Table 9. Bandgap of some solids
Material	Eg (eV)
CaI2	6.0
TlI	2.8
Zn4In2S7	2.79
Y2InSbO7	2.62
In3Sn	0
CuInS0.8Se1.2	1.09